Laboratory data

[experimental] Zn4B6SeO12 (I-43m): unit cell = a = 7.68 Å, 9.85 Å³ per atom
[experimental] MnFeH4O2F5 (Imma): unit cell = a = 7.564 Å, b = 10.901 Å, c = 6.732 Å, 10.67 Å³ per atom
[experimental] ZrCoSn (P-62m): unit cell = a = 7.133 Å, c = 3.571 Å, 17.48 Å³ per atom
[experimental] LiCrSe2 (P-3m1, powder, 300 K): unit cell = a = 3.654 Å, c = 6.289 Å
[experimental] SrY2O4 (Pnma, powder): unit cell = a = 10.09 Å
[experimental] Rh3Tl2S2 (R-3m, powder): unit cell = a = 5.637 Å
[experimental] YCu (Pnma): unit cell = b = 4.525 Å
[experimental] C10H14Cd2Cl4CuN4O8 (P-1, 190 K): unit cell = 12.39 Å³ per atom
[experimental] Ir (Fm-3m, powder, fcc): unit cell = a = 3.837 Å
[experimental] Mg2Si0.972Bi0.028 (Fm-3m): unit cell = a = 6.359 Å
[experimental] CdH6C4SN3ClO3 (P-1, 100 K): unit cell = 10.72 Å³ per atom
[experimental] KO3 (I4/mcm, 248 K): unit cell = c = 7.164 Å
[experimental] FeH16C4N2Cl4 (Pbca, 97 K): unit cell = a = 7.185 Å, b = 21.683 Å, c = 7.252 Å, 10.46 Å³ per atom
[experimental] YAuSi (P63mc): unit cell = a = 4.288 Å
[experimental] Ag2AsS2 (Pc): unit cell = 21.05 Å³ per atom
[experimental] B5H6C2F2 (P21/c, 296 K): unit cell = 9.90 Å³ per atom